CeAl₂ is metallic, so its band gap is 0 eV. AlSb exhibits a band gap of 1.6 eV. LaAlGe is metallic, so its band gap is 0 eV. Sr₃Al₂O₆ is an insulator with a band gap of 6.3 eV. BaAl₂S₄ is a wide-gap material whose band gap is 4.1 eV. Li₅AlSe₄ is characterized by a band gap of 3.65 eV.